{"formula": "NaFeO2 (R-3m, roughly, against α-iron, at 295 K, by Mössbauer spectroscopy, on a powder, for Fe)", "source": "experimental", "isomer shift [mm/s]": 0.36}
{"formula": "SbI3 (R-3, against InSb, by Mössbauer spectroscopy, for Sb)", "source": "experimental", "isomer shift [mm/s]": -7.67}
{"formula": "Fe2O3 (R-3c, against α-iron, at room temperature, by Mössbauer spectroscopy, on natural hematite, for Fe)", "source": "experimental", "isomer shift [mm/s]": 0.37}
{"formula": "FeS2 (Pa-3, against α-iron, at 298 K, by Mössbauer spectroscopy, on a powder, for Fe)", "source": "experimental", "isomer shift [mm/s]": 0.31}
{"formula": "FeS2 (Pnnm, against α-iron, at 298 K, by Mössbauer spectroscopy, on powders, for Fe)", "source": "experimental", "isomer shift [mm/s]": 0.277}
{"formula": "Mg2Sn (Fm-3m, against BaSnO₃, at room temperature, by Mössbauer spectroscopy, on a powder, for Sn)", "source": "experimental", "isomer shift [mm/s]": 1.847}
{"formula": "LaFeO3 (Pnma, against α-iron, at 293 K, by Mössbauer spectroscopy, on a powder, for Fe)", "source": "experimental", "isomer shift [mm/s]": 0.37}